PRuTi has no band gap: it is a metal. RuGe exhibits a band gap of 0.15 eV.